The forbidden gap is 0.28 eV for Pb0.91Ge0.09Se, 0.21 eV for GeBi4Te7, 2.57 eV for CuLa3GeS7 and 1.39 eV for Ag8GeS6.